The conduction band of Y₃GaO₆ lies 5.49 eV above its valence band. The energy gap of GaZr₂ is 0 eV, as it is metallic. For (Al0.11Ga0.89)2O3, $E_g$ = 4.88 eV. Rh₂Ga₉ is metallic, so its energy gap is 0 eV. In₃GaAs₄ possesses an energy gap of about 0.57 eV. PdGa₅ is a metal, with no energy gap. The energy gap of Cu0.88Ga0.815Ge0.17S2 (2.15 eV) is narrower than that of GaF₃ (9.8 eV). It takes about 2.32 eV to lift an electron across the energy gap of ZnGa₆Pb₅S₁₅. $E_g$(Al0.8Ga0.2Sb) = 1.49 eV.